Cu3PS3Se
Band gap: 2.06 eV

Cu6Ge6O18
Band gap: 3.47 eV